How wide is the band gap in Cu1.95Zn1.00Ge0.37Si0.64Se4? It's around 1.78 eV. Ca2Al3Si4 has no band gap: it is a metal. Fe3Sc2Si5 is metallic, so its band gap is 0 eV. For CePtSi2, the band gap is zero.